With a band gap of 2.67 eV, Ca2V2O7 is a semiconductor.

Going from LuFe2O4 to Li2GeO3, the band gap rises from 0.5 eV to 6.0 eV.

The conduction band of La5Ti2CuS5O7 lies around 1.9 eV above its valence band.

Na0.5Bi2.5Nb2O9 is characterized by a band gap of 3.46 eV.

LaGdCuO4 is characterized by a band gap of about 1.8 eV.